For CsHgNCl2O3, the band gap is about 3.1 eV. The conduction band of Li2HgGeSe4 lies approximately 2.27 eV above its valence band. Eg(Hg3Te2I2) = 1.93 eV. Take the band gap of trihafnium tetranitride to be approximately 1.8 eV. HfS1.2Se0.8 is a semiconductor with a band gap of approximately 1.66 eV. Hf3Co(CuS4)2 and HfS0.51Se1.49 have band gaps of 0.22 and 1.35 eV, respectively. Hafnium chloronitride possesses a band gap of about 3.5 eV. RbHfCuS3 is known to have a band gap of 1.7 eV. For cesium hexachlorohafnate (Cs2HfCl6), Eg = 5.6 eV.